For LaCuSb₂, the bandgap is zero.

With a bandgap of 2.15 eV, Gd₂FeSbO₇ is a semiconductor.

Consider Bi₃SbO₇, which has a bandgap of 2.71 eV.

Cs(SbS₂)₂ is a semiconductor with a bandgap of 2.05 eV.